Bandgap
- Ba3Sc1.5In0.5O5Cu2S2: 2.8 eV
- Cu₂GeSe₃: 0.78 eV
- Ti0.99Cu0.01O2: 3.08 eV
- NaCu₂O₂: 2.25 eV
- Li₃CuO₃: 0.88 eV
- CuYO₂: 3.5 eV